Experimental results

GaSb (F-43m) | measured | electron mass 0.041 mₑ